| Crystal | E_g (eV) |
|---|---|
| GeBi4Te7 | 0.21 |
| Cs3Sb1.7Bi0.3Cl9 | 2.85 |
| Ca5Bi2(NH)2 | 0.94 |
| cesium sodium bismuth chloride | 3.42 |
| Cs2BiAgBr6 | 2.19 |
| Bi2Te2Se | 0.3 |